| Material | Gap (eV) |
|---|---|
| Er3GaS6 | 3.08 |
| CoGa3 | 0 |
| CuGa0.25In0.75Se2 | 1.13 |
| Li0.6Ag0.4GaS2 | 3.4 |